## MgSiO3 (Pbca, 293 K)
Experimental results
linear thermal expansion coefficient: 7.83 10⁻⁶/K